The conduction band of BaSi₂O₂N₂ lies 6.6 eV above its valence band. The conduction band of SiSbTe₃ lies 0.6 eV above its valence band. Ba₃Si₆O₁₂N₂ is known to have a band gap of about 5.25 eV. For Mo₅Si₃, the band gap is zero. The band gap of Si0.046Ge0.945Sn0.009 (0.7 eV) is narrower than that of Ir₃Si₅ (1.2 eV).